Table 8. Band gap of some solids
Material	Eg (eV)
YH3	2.45
BiB2O4(OH)	4.28
LuH2	0
Ba1.724H2.447Cl	3.1
C18H10Cl2O2S2	2.08
Rb2HC3N3O3	4.96